| Material | Band gap (eV) |
|---|---|
| C24H26N2O2S2 | 2.74 |
| molybdenum monocarbide | 0 |